MnAs₃H₄S₆N is a semiconductor. Its energy gap is 2.08 eV.

For Ce₃I(SiS₄)₂, the energy gap is 2.92 eV.

For indium(III) sulfide (In₂S₃), E_g = 2.0 eV.

Pb₅Sb₈S₁₇'s energy gap is 1.5 eV.

InGaS₃ exhibits an energy gap of 2.73 eV.

Tantalum nickel sulfide (Ta₂NiS₅) has an energy gap of 0.27 eV.